Values from experiment

As measured, As (R-3m, for ⁷⁵As, at room temperature, by pulsed nuclear quadrupole resonance, on a powder, for As) is found to have an NQR frequency of 23 MHz.